Experimental results

Lu (P63/mmc, along c, 295 K) | experimental | resistivity 34.7 μΩ cm
LaBiPt (F-43m, 300 K) | experimental | resistivity 1200 μΩ cm
Zr (P63/mmc, polycrystal, 293 K) | experimental | resistivity 42.1 μΩ cm
Pt4.05Rh0.95 (Fm-3m, 295 K) | experimental | resistivity 19 μΩ cm
Pt3Tl2 (P63/mmc, hexagonal Pt3Tl2 type, in the basal plane, 300 K) | experimental | resistivity 120 μΩ cm
NbGe2 (P6222, along c, 300 K) | experimental | resistivity 29 μΩ cm
Cr2N (P-31m, film, 450 nm, in the basal plane, 295 K) | experimental | resistivity 70 μΩ cm
SrVO3 (Pm-3m, perovskite, 300 K) | experimental | resistivity 26 μΩ cm
Ca3Pt4Bi8 (Pbam, orthorhombic Ca3Pd4Bi8 type, along c, 300 K) | experimental | resistivity 86 μΩ cm
UCu5 (F-43m, polycrystal, 295 K) | experimental | resistivity 268 μΩ cm
PtBi2 (P31m, trigonal layered, in the basal plane, 300 K) | experimental | resistivity 76.8 μΩ cm
SrFe2As1.3P0.7 (I4/mmm, 300 K) | experimental | resistivity 220 μΩ cm
MnSb (P63/mmc, film, 16 nm, 295 K) | experimental | resistivity 93 μΩ cm